composition	value (measured) [g/cm3]
SiO2 (Cc): Approximate density of SiO2 as rutile-type stishovite (P42/mnm), against 2.26-2.27 g/cm3 for monoclinic Cc low tridymite in the same table; changing tridymite to stishovite raises the density by about 90%	4.3